composition	magnetic order (lab-measured)
DyCoO3 (Pnma, powder, orthorhombic perovskite Pbnm, 0.25 K)	antiferromagnetic
Sr3Fe2O5Cl2 (I4/mmm, in a G-type pattern, down to 17 K, by neutron diffraction, on a powder)	antiferromagnetic
FeCO3 (R-3c, calcite type)	antiferromagnetic
FeS6Ta3 (P6322, at 10 K, by magnetisation measurements, on a single crystal)	ferromagnetic
CDy2Fe2Si2 (C2/m, of the Dy moments, down to 1.5 K, by neutron diffraction, on a powder, for Dy)	antiferromagnetic
LiNi0.5Mn1.5O4 (P4332, powder, cation-ordered cubic spinel, 5 K)	ferrimagnetic
CeRh (Cmcm)	none
BaRu2As2 (I4/mmm, down to 1.8 K)	none
LuMnO3 (P63cm, in a 120° pattern within the triangular layers, at 2 K, by neutron diffraction, on a single crystal)	antiferromagnetic
ErZn (Pm-3m, by magnetic measurements, at low temperature)	ferromagnetic
La7Ni3 (P63mc, at 0.2 K, by zero-field muon spin relaxation, on a powder)	none
La2FeCoO6 (Pnma, powder, orthorhombic perovskite, Fe/Co disordered, 4 K)	antiferromagnetic
NdIrSi (P213, cubic LaIrSi type)	ferromagnetic
Ba2CoGe2O7 (Cmm2, melilite type, orthorhombic Cmm2 description, 4 K)	antiferromagnetic
SrMn2As2 (P-3m1, trigonal CaAl2Si2-type)	antiferromagnetic
VSe2 (P-3m1)	none
EuFe2As2 (Fmmm, orthorhombic low-temperature phase)	antiferromagnetic
EuNi2As2 (I4/mmm, tetragonal ThCr2Si2 type, 2 K)	antiferromagnetic
Ca3MnNiO6 (R-3c, down to 2 K, by heat capacity and susceptibility, on a polycrystal)	antiferromagnetic
RbFe2F6 (Pnma, at low temperature)	antiferromagnetic
NNp (Fm-3m, on a polycrystal, at low temperature)	ferromagnetic
Cr3H6KO14S2 (R-3m, in a 120° pattern with k = 0, slightly canted, at 1.8 K, by neutron diffraction, on a deuterated powder)	antiferromagnetic
FeNi (P4/mmm)	ferromagnetic
CrO2 (P42/mnm)	ferromagnetic